Ca2SnO4 is characterized by a gap of approximately 5.05 eV.

Cu2BaSnSe4 exhibits a gap of 1.72 eV.

E_g(Pb0.93Sn0.07Te) = 0.16 eV.

LuPd2Sn is a metal (E_g = 0 eV).

SnSe0.8Te0.2 and Li2SnS3 have gaps of 0.6 and 2.38 eV, respectively.